Measured properties

- GdPd3B0.44 (Pm-3m, powder, cubic, boron-filled Cu3Au type (perovskite-related), 300 K): bulk modulus (experimental) 145 GPa
- Ir0.2Os0.8 (P63/mmc): bulk modulus (experimental) 420 GPa
- Au (Fm-3m, fcc): bulk modulus (experimental) 167 GPa
- CaTiO3 (Pnma, polycrystal): bulk modulus (experimental) 167 GPa
- Li2VSiO5 (P4/nmm, 295 K): bulk modulus (experimental) 99 GPa
- Nd2O3 (P-3m1, powder): bulk modulus (experimental) 136 GPa
- CaTiSiO5 (P21/c, powder, low-pressure titanite P21/a, 300 K): bulk modulus (experimental) 123 GPa
- MgTa2O6 (P42/mnm, powder): bulk modulus (experimental) 206 GPa
- LaAlO3 (R-3c): bulk modulus (experimental) 190 GPa
- Mo2B (I4/mcm, powder): bulk modulus (experimental) 310 GPa
- TiNbAlC (P63/mmc): bulk modulus (experimental) 183 GPa
- CaSiO3 (C2/c): bulk modulus (experimental) 86 GPa
- Sr2CrReO6 (Fm-3m, powder, 295 K): bulk modulus (experimental) 170 GPa
- MnSi (P213): bulk modulus (experimental) 167 GPa
- Zn(CN)2 (Pn-3m, powder, cubic, head-to-tail disordered cyanide, 30 K): bulk modulus (experimental) 39 GPa
- Si3N4 (P31c, powder, 295 K): bulk modulus (experimental) 228 GPa
- Zn2SnO4 (Fd-3m, powder, inverse cubic spinel, 300 K): bulk modulus (experimental) 150 GPa
- Eu (Im-3m, give or take 0.6, at room temperature, by x-ray diffraction under pressure, on a polycrystal): bulk modulus (experimental) 11 GPa
- KMgF3 (Pm-3m, powder, cubic perovskite): bulk modulus (experimental) 71 GPa
- Cu2FeHf3S8 (Fd-3m, 298 K): bulk modulus (experimental) 63 GPa
- AlCo (Pm-3m): bulk modulus (experimental) 162 GPa
- Bi12SiO20 (I23, powder): bulk modulus (experimental) 63 GPa
- Ba2N (R-3m, powder): bulk modulus (experimental) 21 GPa
- Na3ScF6 (P21/c): bulk modulus (experimental) 46 GPa